SmHfO2N is characterized by a bandgap of 2.85 eV. For Sm, the bandgap is zero. SmTaO4 has a bandgap of about 3.68 eV. How wide is the bandgap in Sm2Ti2S2O5? It's about 2.0 eV. Cu2SiS3 is a semiconductor. Its bandgap is approximately 2.56 eV. Zr2Ru3Si4 has a bandgap of 0 eV. It is a metal.